Experimental results

- Al (Fm-3m, polycrystal): Relative decrease of the cubic lattice parameter of disordered fcc Al-Ti solid solution as the Ti content rises from 7.0 to 18.4 at.% (positive means the lattice contracts): value (lab-measured) 0.33 %
- Fe3P (I-4, 300 K): Approximate extra loss of cell volume across the isostructural magnetic collapse between 21.4 and 30.5 GPa of quasi-hydrostatic pressure (not uniaxial stress) at 300 K, relative to the magnetic phase's equation of state; positive means a smaller volume: value (lab-measured) 1 %
- FeSe (Cmme, powder, 16 K): Shortening of the intralayer Se-Se distances on compression to 9.0 GPa at 16 K (positive means shorter): value (lab-measured) 3.7 %
- Fe (Fm-3m, film, 1.42 nm, (100) face, 50 K): Compression of the out-of-plane lattice parameter relative to the in-plane one in an 8-monolayer fcc Fe(001) film on Cu(001) at 50 K, +/-0.5; positive means shorter along the film normal: value (lab-measured) 1.5 %
- Cu (Fm-3m): Change of the first-to-second interlayer spacing at the Cu(111) surface, relative to the bulk spacing (negative is a contraction): value (lab-measured) -0.7 %
- ScAl3 (Pm-3m, polycrystal): Relative shrinkage of the cubic lattice parameter of ScAl3 when 26% of the Sc is replaced by Zr (magnitude of the change over the binary's value; positive means the lattice contracts): value (lab-measured) 0.2 %
- Zr (P63/mmc, 1147 K): Drop in electrical resistivity when Zr transforms from hcp (alpha) to bcc (beta) on heating through 1147 K, as a percentage of the hcp value (positive means bcc is lower): value (lab-measured) 17 %
- GeRh (Pnma, polycrystal): Decrease in unit-cell volume on going from orthorhombic MnP-type (Pnma) RhGe to cubic B20 (P2_13) RhGe, both at ambient pressure (120.042 to 114.758 A^3 for four formula units). Positive means B20 is smaller; the printed percentage is relative to the B20 volume: value (lab-measured) 4.6 %
- VRu (Pm-3m): Volume change of equiatomic VRu on going from the cubic CsCl type to the tetragonal low-temperature structure (positive is expansion), nearly independent of temperature between 300 and 110 K: value (lab-measured) 1.4 %
- MgF2 (P42/mnm): Decrease in volume per formula unit when MgF2 changes from rutile to the alpha-PbO2-type (Pbcn) phase, both at ambient conditions (positive: the Pbcn phase is smaller): value (lab-measured) 1.1 %
- AlN (Fm-3m, powder): Volume decrease on going from wurtzite AlN to rocksalt AlN under pressure at room temperature (transition onset 22.9 GPa), as a percentage of the wurtzite volume; positive means rocksalt is denser: value (lab-measured) 17.9 %
- Sb (R-3m, 300 K): Relative change of the Eg Raman frequency (110 cm-1) from ambient pressure to a hydrostatic pressure of 7.5 GPa; negative means softening: value (lab-measured) -24 %
- ThO2 (Fm-3m): Decrease in volume of ThO2 on going from fluorite to cotunnite (Pnma) at the pressure-induced transition (positive means the Pnma phase is smaller): value (lab-measured) 6.1 %
- La2C3 (I-43d, powder): Decrease in the cubic unit-cell volume of La2C3 between ambient pressure and 30 GPa of hydrostatic pressure (not biaxial strain), at room temperature; positive means the cell shrinks, and the crystal stays cubic: value (lab-measured) 18 %
- Kr (Fm-3m): Approximate density excess of hcp krypton, formed by laser heating at 20 GPa, over fcc krypton (positive means hcp is denser): value (lab-measured) 1.4 %
- Bi2Te4Pb (R-3m): Share of the inner anion sites (those bonded to Pb, in the middle of the septuple layer) occupied by Se when half of the Te in PbBi2Te4 is replaced by Se (nominal PbBi2Te2Se2); approximate, and 50% would mean random occupation: value (lab-measured) 95 %
- MgO (Fm-3m, (100) face): Relaxation of the clean MgO (001) surface: change of the mean first interlayer spacing as a percentage of the bulk spacing (negative is inward), uncertainty 1.0: value (lab-measured) -1 %
- Cu (Fm-3m): Volume size factor of substitutional Be in fcc Cu: the relative change in mean atomic volume per unit atomic fraction of Be, (1/V)dV/dx, in the dilute solid solution. Negative means the lattice contracts, here by about 0.26% in volume for each at.% Be: value (lab-measured) -26.45 %
- Li (Fm-3m, powder, 298 K): Size of the volume change between bcc and fcc Li at the pressure-induced transition near 7.5 GPa and 298 K (fcc, the high-pressure phase, is the denser), ±0.03: value (lab-measured) 0.16 %
- TiAl (P4/mmm, polycrystal): Share of the Ta atoms that sit on Ti sites (the rest, about 18%, sit on Al sites) in L1_0 gamma-TiAl holding 3.05 at.% Ta (48.9 at.% Ti, 48.1 at.% Al), annealed at 1473 K; uncertainty 1.6 percentage points: value (lab-measured) 81.936 %
- CdTe (Fm-3m): Approximate volume decrease when Cd0.90Zn0.10Te (10% of the Cd replaced by Zn) transforms from zinc blende to rock salt at about 5.5 GPa (positive means the rock-salt phase is the smaller): value (lab-measured) 18 %
- SiB3 (Imma, 100 K): Change in the site-averaged Si2-Si2 bond linking neighbouring Si4 rhombi (2.3311 to 2.3627 Å) when Ge replaces 19.4% of the Si atoms (not B) in β-SiB3; positive is longer: value (lab-measured) 1.36 %
- Ba(FeAs)2 (I4/mmm, powder): Relative shortening of the a axis of tetragonal BaFe2As2 from ambient pressure to 6.5 GPa; positive means contraction: value (lab-measured) 2.49 %
- SrTiO3 (Pm-3m, surface, (100) face, cubic perovskite): TiO2 termination, rumpling s of the top layer, percent of bulk lattice constant: value (lab-measured) 3.1 %
- PdSe2 (Pbca, powder, 295 K): Approximate drop in volume per formula unit when PdSe2 changes from orthorhombic Pbca to cubic pyrite at 4.8 GPa and room temperature, relative to the Pbca volume (positive means pyrite is smaller): value (lab-measured) 2.6 %
- Ru (P63/mmc, powder): Relative increase of the axial ratio c/a of hcp Ru on quasi-hydrostatic compression from ambient pressure to 150 GPa at room temperature; positive means c/a rises towards the ideal value: value (lab-measured) 0.6 %
- CuBiSeO (P4/nmm, polycrystal, 295 K): Approximate shortening of the Bi-O bond when all the Se in BiCuSeO is replaced by S (BiCuSeO to BiCuSO; positive means shorter): value (lab-measured) 0.3 %
- FeSe (Cmme, powder, 16 K): Shortening of the interlayer Se-Se contact on compression to 7.5-9.0 GPa at 16 K, saturating above 7.5 GPa (positive means shorter): value (lab-measured) 9.8 %
- GaAgTe2 (I-42d, powder): Approximate volume decrease when chalcopyrite AgGaTe2 transforms to the tetragonal P-4 phase on compression at 4 to 5 GPa (positive means the volume shrinks): value (lab-measured) 7 %
- Ru (P63/mmc, surface, (100) face, hcp, 430 K): d12 change relative to bulk, clean short termination: value (lab-measured) -10 %
- FePSe3 (R-3, powder): Abrupt decrease in the cell volume of FePSe3 at its first-order transition under about 8 GPa of pressure (positive means contraction): value (lab-measured) 10.6 %
- ZrO2 (P21/c, powder): Increase in monoclinic unit-cell volume of Zr0.5Hf0.5O2 (139.55 A^3) over the literature value for the HfO2 end member (138.30 A^3); positive means the cell is larger with less Hf: value (lab-measured) 0.9 %